Band gap
- BaScCuS₃: 2.06 eV
- BaMn₂Sb₂: 0.41 eV